The accepted value for the forbidden gap of Tl₂InGaTe₄ is 0.88 eV.

Eg(CdTl₂Se₄) = 0.84 eV.

With a forbidden gap of 1.6 eV, Tl₂Mn₂O₇ is a semiconductor.

Tl₂Mo₆Se₆ has a forbidden gap of 0 eV. It is a metal.

The conduction band of thallium(I) sulfide lies 1.2 eV above its valence band.

Thallium indium sulfide (TlInS₂) is a semiconductor whose forbidden gap is around 2.2 eV.

TlSbSe₂ (Eg = 0.82 eV) is a semiconductor.

Thallium gallium sulfide possesses a forbidden gap of 2.45 eV.

The forbidden gap is 2.19 eV in Tl₂In₂SeS₃, against 0.9 eV in thallium monosulfide.